C₄H₄N₆O₅ is known to have a band gap of approximately 2.45 eV.

For H₂O, Eg = 7.4 eV.

VH0.5 is a metal, with no band gap.

The band gap in Mg₂NiH₄ amounts to 1.68 eV.

C₂₆H₁₆ exhibits a band gap of 1.4 eV.

Ca₅Bi₂(NH)₂ has a band gap of 0.94 eV.

C₂H₈CdI₂N₄S₂ is a wide-gap material with a band gap of about 3.83 eV.

The valence and conduction bands of H₂ are separated by 15.0 eV.

BaTeH₂(OF₂)₂ exhibits a band gap of about 5.9 eV.

The conduction band of Ca₅Sb₂(NH)₂ lies about 1.88 eV above its valence band.